CuAlBrCl3 has a 4.39 eV energy gap. Cd2P3Cl exhibits an energy gap of about 1.87 eV. Consider ThNCl, which has an energy gap of about 3.79 eV. The energy gap in CsTl0.9Cl3 amounts to 2.5 eV. For ZnHg3S2Cl4, the energy gap is approximately 2.65 eV. Take the energy gap of Cs3Sb1.48Bi0.52Cl9 to be 2.83 eV. The accepted value for the energy gap of Cs3Sb2Cl9 is about 3.0 eV. Cs3Sb0.26Bi1.74Cl9 is a semiconductor whose energy gap is approximately 2.95 eV. Re6Se8Cl2 and Cu(OH)Cl have energy gaps of 1.58 and 2.4 eV, respectively.